| Material | Band gap (eV) |
|---|---|
| Ge₂Ir₂La | 0 |
| Na₈Sn₂(Ge₂S₆)₂ | 2.06 |
| Cu2CdGeS1.6Se2.4 | 1.61 |
| AgGaGeS₄ | 2.8 |